Au₅Sn is metallic, so its energy gap is 0 eV.

The conduction band of La₃Sb₄Au₃ lies 0.15 eV above its valence band.